Measured properties

Experiments find that La3Ni2O7 (Cmcm, bilayer Ruddlesden-Popper (2222), orthorhombic, 300 K) has a unit cell of a = 20.551 Å, b = 5.451 Å, c = 5.397 Å. Experiment gives Ti4.968Si2.648Al0.392 (P63/mcm) a unit cell of a = 7.479 Å, c = 5.164 Å. Experiment gives Zr2Al0.42Bi0.58C (P63/mmc, 211 MAX phase, hexagonal) a unit cell of a = 3.335 Å, c = 14.51 Å. Experiment gives AlSbO4 (P42/mnm) a unit cell of a = 4.53 Å, c = 2.973 Å. Experiments find that V4Cu3S8 (Cm) has a unit cell of 16.02 Å³ per atom. Experiments find that Ge0.26NbSe2 (P63/mmc) has a unit cell of a = 3.454 Å, c = 13.48 Å. Experiment gives NaGa(SiO3)2 (C2/c, 295 K) a unit cell of a = 9.555 Å, b = 8.701 Å, c = 5.269 Å. Experiments find that AgH8C3Br2N (P21/c, 293 K) has a unit cell of 12.17 Å³ per atom. Experiment gives ZnH4C5N2O4 (P21/c, 298 K) a unit cell of 10.23 Å³ per atom. Experiments find that Li6.25PS4O1.25Cl0.75 (F-43m, cubic argyrodite) has a unit cell of a = 9.84 Å. Experiment gives NiGe2 (Cmce) a unit cell of a = 10.83 Å, b = 5.763 Å, c = 5.762 Å. Experiments find that H2C2O (P-1, 190 K) has a unit cell of 10.66 Å³ per atom. Experiments find that ZrH2C2O6 (C2/c, 293 K) has a unit cell of 10.13 Å³ per atom. Experiments find that Nd0.5Sr0.5CoO3 (Imma, powder, orthorhombic perovskite, 300 K) has a unit cell of a = 5.353 Å, b = 7.681 Å, c = 5.385 Å. Experiment gives RbReF6 (R-3, powder) a unit cell of c = 7.75 Å. Experiments find that TaTiNbVSe8 (P-3m1) has a unit cell of a = 3.481 Å, c = 6.129 Å.